[experimental] Al2SiO5 (P-1): Mean Si-O bond length of both tetrahedra in kyanite at 4.56 GPa hydrostatic pressure, down from 1.635 A at ambient pressure: value = 1.628 A